Measured properties

## WSe2 (P63/mmc, few layer, 2 layers, 300 K): gauge factor of indirect Qc-Kv exciton energy per percent biaxial tensile strain
Lab-measured results
value: -102.6 meV/%

## InSe (R3m, nanostructure, 12 nm): Decrease of the band-gap photoluminescence energy of a 12 nm thick gamma-InSe flake per 1% nominal in-plane uniaxial tensile strain (positive value = gap narrows under tension; strain up to 1.06%, in-plane direction not stated). The authors think incomplete strain transfer lowers the rate in flakes thicker than 10 nm
Lab-measured results
value: 101 meV/%